Values from experiment

Experiment gives C10H8Cl2Fe (C2/c, 173 K) a unit cell of 10.85 Å³ per atom.
Experiments find that NaH3O2 (Pbca, 298.15 K) has a unit cell of b = 6.069 Å.
Experiments find that GeSe2 (I-42d, powder) has a unit cell of a = 5.731 Å, c = 9.691 Å.
Experiment gives NdMnGe (P4/nmm) a unit cell of a = 4.173 Å.
Experiment gives BTe3O3F15 (P63/m) a unit cell of a = 9.218 Å, c = 9.207 Å, 15.40 Å³ per atom.
Experiments find that CdSe (P63mc) has a unit cell of a = 4.298 Å, c = 7.015 Å.
Experiment gives LiErF4 (I41/a, nanostructure) a unit cell of a = 5.151 Å, c = 10.672 Å.
Experiments find that CoGe (P213, powder, 295 K) has a unit cell of a = 4.64 Å.
Experiment gives TiPbO3 (P4mm) a unit cell of a = 3.9 Å, c = 4.151 Å, 12.63 Å³ per atom.
Experiment gives K2Dy4Cu4S9 (C2/m) a unit cell of 21.20 Å³ per atom.
Experiments find that Sr3UO6 (P21/c) has a unit cell of 16.09 Å³ per atom.
Experiments find that VPNO6 (Pbca) has a unit cell of a = 6.806 Å, b = 9.257 Å, c = 17.732 Å, 15.52 Å³ per atom.
Experiments find that B5H9N (Pnma, 9 K) has a unit cell of a = 17.863 Å, b = 7.316 Å, c = 7.177 Å, 7.82 Å³ per atom.
Experiment gives SnAs (Fm-3m, NaCl-type) a unit cell of a = 5.725 Å.
Experiments find that Rb2SiF6 (Fm-3m, powder, 298 K) has a unit cell of a = 8.452 Å.
Experiment gives TlInP2Se6 (P-1, 175 K) a unit cell of 26.06 Å³ per atom.
Experiment gives BaZrO3 (Pm-3m, cubic perovskite) a unit cell of a = 4.18 Å.
Experiment gives Ge0.131Sn0.797Mn0.072Te (Fm-3m, cubic rock salt, 300 K) a unit cell of a = 6.254 Å.
Experiment gives NaV3H6S2O14 (R-3m, 16 K) a unit cell of a = 7.276 Å, c = 16.75 Å, 9.85 Å³ per atom.
Experiments find that Mg0.57Zn0.38Ni0.05TiO3 (R-3, ilmenite, hexagonal setting) has a unit cell of a = 5.07 Å, c = 13.923 Å.
Experiments find that C23H14F6N2 (C2/c, 173 K) has a unit cell of a = 31.797 Å, b = 5.067 Å, c = 25.628 Å.
Experiment gives C7BrNF4 (Pna21, 180 K) a unit cell of a = 14.674 Å, b = 8.28 Å, c = 6.137 Å, 14.34 Å³ per atom.
Experiments find that Ba3B10Br2O17 (C2/c, 293 K) has a unit cell of 13.26 Å³ per atom.
Experiments find that C27H22N2O (P-1, 110 K) has a unit cell of 9.21 Å³ per atom.